SrCdSnSe₄
Bandgap: 1.54 eV

KSnAsS₅
Bandgap: 2.11 eV

SnCl₂
Bandgap: 3.9 eV

Cu2ZnSn0.5Si0.5S4
Bandgap: 1.7 eV